Table 5. Bandgap of some solids
Material	E_g (eV)
Pd2Se	0
ScPdGe	0
LaPd3	0
EuPd2Sb2	0
Pm	0
praseodymium scandate (PrScO3)	4.74